Table 2. Forbidden gap of some solids
Material	E_g (eV)
CASN (CaAlSiN3)	4.91
Cd0.5Ca0.5O	2.83
Cd0.89Mn0.11Te	1.75
cadmium metasilicate	5.1
copper cadmium germanium selenide (Cu2CdGeSe4)	1.2
Cd0.908Zn0.092Te	1.56
cadmium gallium oxide (CdGa2O4)	3.5
Cd0.9482Zn0.0518Te	1.54
Zn0.33Cd0.67Se	1.99
LaCd3P3	0.73